The forbidden gap of V₃AsN is 0 eV, as it is metallic.

Li₃SrMnN₃'s forbidden gap is 1.11 eV.